Consider Zn0.83Cd0.17Se, which has a band gap of 2.49 eV.

For EuCdGeSe4, the band gap is approximately 2.25 eV.

Another example is cadmium(II) selenide, with a band gap of 1.74 eV.

The accepted value for the band gap of CeCd3P3 is 0.75 eV.